KC3 is a metal (E_g = 0 eV).

The conduction band of Al5C3N lies approximately 2.2 eV above its valence band.

How wide is the bandgap in CuNi(CN)4? It's about 2.7 eV.

C14H10 (E_g = 3.9 eV) is a wide-gap material.